Band gap
- Bi2Ti4O11: 3.24 eV
- RbBiS2: 1.36 eV
- Bi2InTaO7: 2.81 eV
- Cs3Sb1.7Bi0.3Cl9: 2.85 eV
- Ba2LaBiO6: 1.6 eV
- BiCoO3: 1.7 eV
- Bi4Ge3O12: 4.1 eV
- Ag2BiO3: 1.25 eV
- BiI: 0.14 eV
- Ba2As1.25Bi0.75Se5: 1.37 eV